Reported measurements

| compound | unit cell, measured |
|---|---|
| KYS2 (R-3m, 293 K) | a = 4.022 Å, c = 21.884 Å, 25.54 Å³ per atom |
| V0.4Ti0.6 (Im-3m) | a = 3.188 Å |
| FeTe (P63/mmc, nanostructure, 295 K) | a = 3.8 Å |
| H2C6I2BrCl (P21, 173 K) | 19.05 Å³ per atom |